Table 5. Band gap of some solids
Material	$E_g$ (eV)
AuMn	0
B4Rh4Tm	0
Cr3B4	0
KB3P2S10	3.49
CuBS2	3.61
molybdenum nickel boride (Mo2NiB2)	0
B (β-rhombohedral)	1.56
Bi(BO2)3	4.55
CeIr3B2	0
niobium monoboride (NbB)	0